compound	unit cell (lab-measured)
EuGaSn (P63/mmc)	c = 18.07 Å
Tb3Ni6Al2H0.3 (Im-3m)	a = 8.93 Å